Consider Rb2TeCl6, which has a bandgap of approximately 2.38 eV.

With a bandgap of about 2.0 eV, EuTe is a semiconductor.